Values from experiment

composition, source, unit cell
"Y2NiMnO6 (P21/c, powder, 10 K)", measured, "a = 5.22 Å, b = 5.55 Å"
"Cu2H4C3SN4 (P21, 293 K)", measured, 11.9 Å³ per atom
CsSn2Cl5 (I4/mcm), measured, "a = 8.15 Å, c = 14.88 Å, 30.9 Å³ per atom"
ZrAs1.59Se0.39 (P4/nmm), measured, "a = 3.76 Å, c = 8.08 Å"